Bandgap
- hafnium nitride chloride: 3.5 eV
- LaCo₂AsN: 0 eV
- Co₃Si: 0 eV
- LuCoC₂: 0 eV
- CoNb₄Si: 0 eV
- Co0.3333TiS2: 0 eV